Another example is BaSe3, with a forbidden gap of approximately 1.6 eV.

The valence and conduction bands of Tl2HgGeSe4 are separated by approximately 1.28 eV.

LiAlSe2 is a wide-gap material with a forbidden gap of 3.6 eV.

The forbidden gap in Li0.2Na0.8AsSe2 amounts to about 1.57 eV.